formula	value (measured) [A per unit x]
InTe (I4/mcm, polycrystal): Slope dc/dx of the lattice constant c (chain axis) with Se fraction x in InTe1-xSex, linear fit over x = 0 to 0.5 (c = 7.1452 A at x = 0); negative means c shrinks as Se replaces Te	-0.381